PrCu₂Si₂ has no energy gap: it is a metal. It takes 2.6 eV to lift an electron across the energy gap of PrSF. What is the energy gap of PrPt₃Si? It has none, as it is a metal. What is the energy gap of Po? It has none, as it is a metal.